Values from experiment

According to lab measurements, CH4N2S (Pnma, 293 K) has an elastic constant C12 of 2.4 GPa.

In the laboratory, Li (Im-3m, 300 K) shows an elastic constant C12 of 11.28 GPa.

According to lab measurements, NdScO3 (Pnma) has an elastic constant C12 of 130.3 GPa.